{"formula": "Ta2C (P-3m1, polycrystal): Solubility limit of Zr on the Ta sites of carbon-ordered alpha-Ta2C at 1500 °C, in equilibrium with Ta metal and (Zr,Ta) monocarbide (approximate share of Ta replaced)", "source": "experimental", "value [mol% Zr2C]": 20}